Some typical values of the band gap are 3.6 eV for ZnTm₂S₄, 0.26 eV for Ca(ZnSb)₂, 1.8 eV for ZnBi₂O₆ and 3.63 eV for SrZnGeS₄.